The valence and conduction bands of KBa2SnS4Cl are separated by about 2.3 eV.

It takes around 4.4 eV to lift an electron across the band gap of calcium metastannate (CaSnO3).

For Nb2SnO6, $E_g$ = 2.3 eV.

Consider copper magnesium tin sulfide, which has a band gap of 1.6 eV.

Mn3SnC is metallic, so its band gap is 0 eV.

Take the band gap of Ge0.914Sn0.086 to be around 0.59 eV.

Tin dichloride is a wide-gap material whose band gap is 3.9 eV.

For UPd2Sn, the band gap is zero.

Ce3Sn7 is a metallic conductor, and has no band gap.

The band gap of AuSn is 0 eV, as it is metallic.